Mg3Pb3TeP2O14 is a wide-gap material whose energy gap is approximately 4.96 eV.

Take the energy gap of barium orthoplumbate to be approximately 1.7 eV.